Laboratory data

In the laboratory, ZrNiSn (F-43m, 323 to 673 K) shows a linear thermal expansion coefficient of 11 10⁻⁶/K. According to lab measurements, Nd2CuO4 (I4/mmm, powder, along c, 298 to 1123 K) has a linear thermal expansion coefficient of 14 10⁻⁶/K. According to lab measurements, LiF (Fm-3m, 295 K) has a linear thermal expansion coefficient of 35.5 10⁻⁶/K. According to lab measurements, La1.8Ba0.2NiO4 (I4/mmm, 303 to 1273 K) has a linear thermal expansion coefficient of 14.1 10⁻⁶/K. According to lab measurements, Si (Fd-3m, 300 K) has a linear thermal expansion coefficient of 2.6 10⁻⁶/K. According to lab measurements, Mo (Im-3m, 293 to 1073 K) has a linear thermal expansion coefficient of 5.72 10⁻⁶/K. According to lab measurements, BaFe0.85In0.15O2.64 (Pm-3m, 298 to 573 K) has a linear thermal expansion coefficient of 10.9 10⁻⁶/K. According to lab measurements, MgSiN2 (Pna21, powder, along b, 300 K) has a linear thermal expansion coefficient of 5.5 10⁻⁶/K.